Bi₆Fe₂Ti₃O₁₈ has a 2.5 eV band gap. TiRh₃ has no band gap: it is a metal. Cs₂TiI₆'s band gap is approximately 1.02 eV. The valence and conduction bands of Ti0.96Cu0.04O2 are separated by about 3.06 eV. Ti₃Ir is metallic, so its band gap is 0 eV. What is the band gap of Ti0.997V0.003O2? It is 3.16 eV.